Table 3. Band gap of some solids
Material	Eg (eV)
Be0.6Zn0.4O	5.01
Zn₂NBr	3.28
BaZn₂As₂	0.23
NaLiZnS₂	3.41
ZnSnP₂ (chalcopyrite)	1.66
RbZn₂BO₃Cl₂	6.26
MgZn₃Te₄	2.4
ZnSe0.91Te0.09	2.42
Li0.2Zn0.8Ge1.2Ga0.8N3	3.16
ZnSnAs₂	0.7